The conduction band of Li2IrO3 lies around 0.34 eV above its valence band. UIrGe is a metal, with no band gap. IrSi3As3 ($E_g$ = 1.2 eV) is a semiconductor. IrSi3Th is metallic, so its band gap is 0 eV. What is the band gap of Li2IrSi3? It has none, as it is a metal. For CeIr2B2, the band gap is zero.